Experimental results

[measured] Ti3Ag (P4/mmm): unit cell = a = 4.187 Å, c = 3.95 Å, 17.31 Å³ per atom
[measured] BaSi2N2O2 (Pbcn): unit cell = a = 14.39 Å, b = 5.343 Å, c = 4.832 Å, 13.27 Å³ per atom
[measured] Zr2SN2 (P-3m1, powder): unit cell = a = 3.605 Å, c = 6.421 Å
[measured] FePH3CO7 (P-1, 293 K): unit cell = 10.45 Å³ per atom
[measured] C3H4FO (P-1, 291 K): unit cell = 9.14 Å³ per atom
[measured] Nb2O5 (Pbam, powder): unit cell = a = 6.198 Å, c = 3.936 Å
[measured] HgO (Imm2): unit cell = a = 3.311 Å, b = 5.526 Å, c = 3.526 Å, 16.13 Å³ per atom
[measured] Ba2Bi2Se3O2 (P21/c, 295 K): unit cell = 26.45 Å³ per atom
[measured] K2PrZrP3O12 (P213): unit cell = a = 10.353 Å, 14.60 Å³ per atom
[measured] C11H7ClO3 (P-1, 100 K): unit cell = 10.48 Å³ per atom
[measured] Na3FePCO7 (P21/m): unit cell = 11.76 Å³ per atom
[measured] Ca2B2O5 (P21/c): unit cell = 11.98 Å³ per atom